Table 9. Gap of some solids
Material	Eg (eV)
LaPdSi₃	0
LaZnPO	1.5
LaPtSi	0
CuLa₃GeSe₇	2.0
La₃Se₄Cl	1.75
LaFe₄P₁₂	0